The valence and conduction bands of Be3Al2Si6O18 are separated by 8.9 eV. It takes around 2.91 eV to lift an electron across the forbidden gap of CeScO3. K2La2Ti3O10 is characterized by a forbidden gap of approximately 3.6 eV. What is the forbidden gap of PbSbO2Br? It is around 2.67 eV. Ag2Mo3Te3O16 has a forbidden gap of 2.85 eV. Another example is Cd2Ta2O7, with a forbidden gap of 3.35 eV.